Y2Ir2O7 has a 0.4 eV band gap.

YCu2 has no band gap: it is a metal.

YNi5 is metallic, so its band gap is 0 eV.

YRuO3 is a narrow-gap material with a band gap of about 0.07 eV.

For Os2Y, the band gap is zero.

What is the band gap of Ir2Y3? It has none, as it is a metal.

Y2O3 exhibits a band gap of 5.6 eV.

For Pt2Si2Y, the band gap is zero.

YFe2Ge2 has no band gap: it is a metal.

Y2Cl3's band gap is 1.14 eV.